Some typical values of the band gap are 0 eV for LaPb3, 3.8 eV for PbTa4O11, 4.3 eV for PbSeO4 and 0.16 eV for Pb0.93Sn0.07Te.